| Compound | Eg (eV) |
|---|---|
| Th | 0 |
| ThTc2 | 0 |
| ThNCl | 3.79 |
| Ba2ThCu2S5 | 1.86 |